SrAlSi has no bandgap: it is a metal. ZnAl2S4's bandgap is 3.42 eV. The bandgap of Ca2Al3Si4 is 0 eV, as it is metallic. The bandgap in YbAlO3 amounts to 5.0 eV. AlLa3 is a metal ($E_g$ = 0 eV). UCoAl has a bandgap of 0 eV. It is a metal. Consider Be3Al2Si6O18, which has a bandgap of about 8.9 eV. It takes approximately 5.0 eV to lift an electron across the bandgap of Si2Al4O4N4. Ce3Al has a bandgap of 0 eV. It is a metal. BaAl2O4 is an insulator with a bandgap of about 5.8 eV.